## AgH5C4N2 (P21/c, 293 K)
Measured results
unit cell: 8.58 Å³ per atom

## LiHgPO4 (P-421m, 293 K)
Measured results
unit cell: a = 4.595 Å, c = 8.051 Å, 12.14 Å³ per atom

## LaZn11 (I41/amd, 295 K)
Measured results
unit cell: a = 10.69 Å, c = 6.89 Å

## PrFe4As12 (Im-3)
Measured results
unit cell: a = 8.312 Å

## H3C2NO (P21/c, 293 K)
Measured results
unit cell: 8.81 Å³ per atom

## Sr3V1.9Mo0.1O8.05 (R-3m, 295 K)
Measured results
unit cell: a = 5.636 Å, c = 20.083 Å

## BH4C6Br3 (I41/a, 173 K)
Measured results
unit cell: a = 29.446 Å, c = 4.023 Å, 15.57 Å³ per atom

## YCo3B2 (P6/mmm, polycrystal)
Measured results
unit cell: a = 5.02 Å, c = 3.027 Å

## CrS (P63/mmc, polycrystal, 295 K)
Measured results
unit cell: a = 3.469 Å, c = 5.786 Å

## Mg0.4Ni0.6Fe2O4 (Fd-3m, 300 K)
Measured results
unit cell: a = 8.338 Å

## KC (C2/m)
Measured results
unit cell: 32.07 Å³ per atom

## SbSeI (Pnma)
Measured results
unit cell: a = 8.708 Å, b = 4.131 Å, c = 10.422 Å

## Ba2MnSe3 (Pnma)
Measured results
unit cell: a = 9.135 Å, b = 4.471 Å, c = 17.736 Å, 30.18 Å³ per atom

## C7H4Cl2O (P-1, 120 K)
Measured results
unit cell: a = 3.815 Å, b = 7.829 Å, c = 17.895 Å

## Cs2TiCl6 (Fm-3m)
Measured results
unit cell: a = 10.219 Å, 29.64 Å³ per atom

## Cu5H4C5Br13N (P-1, 295 K)
Measured results
unit cell: 21.34 Å³ per atom

## C10H8N3O6V (C2, 293 K)
Measured results
unit cell: 10.31 Å³ per atom

## MnPt5P (P4/mmm, layered tetragonal, 296 K)
Measured results
unit cell: a = 3.891 Å, c = 6.921 Å

## HfAlNi2 (Fm-3m)
Measured results
unit cell: a = 6.08 Å

## RbGa3 (I-4m2)
Measured results
unit cell: a = 6.315 Å

## HfB2 (P6/mmm, powder)
Measured results
unit cell: a = 3.14 Å, c = 3.48 Å

## Sb (Fm-3m)
Measured results
unit cell: a = 4.61 Å, 24.49 Å³ per atom

## ZnGa6Pb5S15 (Ama2, 293 K)
Measured results
unit cell: a = 22.232 Å, b = 17.933 Å, c = 6.225 Å, 22.98 Å³ per atom

## PuPd (Pnma)
Measured results
unit cell: a = 7.028 Å, b = 4.751 Å, c = 5.658 Å, 23.62 Å³ per atom

## CsSm2CuSe4 (Cmcm, 153 K)
Measured results
unit cell: a = 4.207 Å, b = 14.61 Å, c = 14.516 Å

## LaBr3 (P63/m)
Measured results
unit cell: a = 7.965 Å, c = 4.512 Å, 30.98 Å³ per atom

## ZrRh0.707In (P-62m)
Measured results
unit cell: a = 7.419 Å, c = 3.358 Å

## Bi2WO6 (Pca21, powder)
Measured results
unit cell: a = 5.434 Å, b = 16.426 Å, c = 5.456 Å

## KErSe2 (R-3m, powder, 300 K)
Measured results
unit cell: a = 4.147 Å

## Rb2VCuS4 (Fddd)
Measured results
unit cell: a = 5.448 Å, b = 13.31 Å, c = 23.431 Å

## Bi2Te3Cu0.05 (R-3m)
Measured results
unit cell: a = 4.386 Å, c = 30.503 Å

## V3Ag2TeS6 (P-62m, 293 K)
Measured results
unit cell: a = 5.535 Å, c = 8.025 Å, 17.74 Å³ per atom